Table 9. Band gap of some solids
Material	$E_g$ (eV)
Nb₂P₅	0
Sn₃PO₅F	3.62
Li₃PO₄	8.0
CoP₃	0.43